What is the gap of In1.6Ga0.4HgSe4? It is around 1.69 eV. How wide is the gap in AgGaGeS4? It's around 2.8 eV. Consider Ga0.25Al0.75As, which has a gap of approximately 2.0 eV. Al0.2Ga0.8Sb is a semiconductor. Its gap is approximately 0.94 eV. It takes approximately 3.23 eV to lift an electron across the gap of Zn2InGaO5. AgGaSe2 is a semiconductor whose gap is 1.8 eV. The gap of Li0.5Ag0.5GaSe2 is 2.2 eV. GaSe0.7Te0.3 is characterized by a gap of 1.79 eV. GaF3 exhibits a gap of 9.8 eV. Consider Cu0.65Ga0.615Ge0.375S2, which has a gap of 2.36 eV.